Reported measurements

[lab-measured] CdS (Fm-3m): Mean volume compressibility -(1/V) dV/dP of rock-salt CdS between 20 and 90 kbar (positive: the volume shrinks as pressure rises): value = 9.2 1e-4 1/kbar
[lab-measured] SnO2 (P42/mnm): Linear compressibility along c at zero pressure, -(1/c) dc/dP (positive: c shrinks under hydrostatic pressure): value = 0.99 1e-4 1/kbar